| compound | value [K], experimental |
|---|---|
| Li (R-3m, 9-layer polytype, polycrystal): Approximate temperature at which 9R (R-3m) lithium transforms to fcc on warming under a pressure of 6.5 kbar (martensitic stacking transition) | 140 |
| Mn3Sn (P63/mmc, polycrystal): Approximate temperature of the transition from triangular antiferromagnetic order (above) to helical antiferromagnetic order (below) in Mn3.04Sn0.96 under 1.03 GPa hydrostatic pressure; pressure raises it from its ambient-pressure value (this is the temperature itself, not the shift) | 200 |
| Eu(PPd)2 (I4/mmm): Antiferromagnetic ordering temperature of the Eu moments in EuPd2P2 with no P replaced by As (x = 0), the highest of four zero-field transitions | 18.2 |
| AlNi3 (Pm-3m): Ferromagnetic Curie temperature of undoped Ni3Al, the reference for Mn substitution on the Al site | 41.5 |
| MnPSe3 (R-3, film): Néel temperature (in-plane Néel-type antiferromagnetic order) of a bulk-like MnPSe3 flake about 100 nm thick, the thick limit for few-layer (0001) sheets | 67.9 |
| SnTe (Fm-3m, polycrystal): Temperature of the anomaly in the linear thermal expansion coefficient that marks the change from rocksalt (above) to ferroelectric rhombohedral R3m (below); approximate, and absent in samples richer in Te than 50.1 at.% | 90 |
| Pt (Fm-3m): Melting temperature of platinum under a pressure of 80 GPa (±300 K), from the plateau of temperature against laser power, up from about 2042 K at ambient pressure | 5000 |
| Fe3Se4 (C2/m, powder): Approximate Curie temperature of Fe3Se4, below which the paramagnet orders ferrimagnetically (spins parallel within each Fe plane, antiparallel between neighbouring planes) | 340 |
| Te2Pd (P-3m1): Maximum superconducting transition temperature under hydrostatic pressure, reached near 0.91 GPa; Tc rises from 1.64 K at ambient pressure and then falls to 1.27 K at 2.5 GPa | 1.91 |
| Fe (Fm-3m): Curie temperature of the ferromagnetic order in fcc Fe with 49 at.% of the atoms replaced by Cu (random solid solution) | 513 |
| TmZn (Pm-3m): Ferromagnetic Curie temperature of TmZn under 1.40 GPa of hydrostatic pressure (uniform compression, not biaxial strain), up from 8.4 K at ambient pressure; the paper's results and conclusions give 11.2 K, its abstract 11.5 K | 11.2 |
| Na2IrO3 (C2/m, polycrystal): Approximate spin-glass freezing temperature at which polycrystalline Na2Ir1-xRuxO3 levels off as the Ru fraction rises to x = 0.5 (series x = 0.05-0.5), down from antiferromagnetic order at 15 K for x = 0 | 4.8 |
| ZnCo3N (Pm-3m, film): Magnetic ordering temperature of Co3ZnN, below which the Co spins order as a canted antiferromagnet or ferrimagnet with a small net moment (not a full ferromagnet; some spin-glass character is possible) | 25 |
| FeTe (P4/nmm, nanostructure, 32 nm): Néel temperature (paramagnetic to antiferromagnetic order) of a 32 nm thick tetragonal FeTe flake; it falls as the flake is thinned, to 45 K at 5 nm | 70 |
| Rb2MnF4 (I4/mmm): Antiferromagnetic ordering (Néel) temperature, about 64 K, of Rb2MnF4 with half of the Mn randomly replaced by Ni (Rb2Mn0.5Ni0.5F4); a second-order transition to 3D order built from simple square antiferromagnetic layers | 64 |
| AuCu (P4/mmm): temperature below which L1_0 chemical order (AuCu I, P4/mmm) is stable, giving way above it to the long-period superstructure AuCu II | 658 |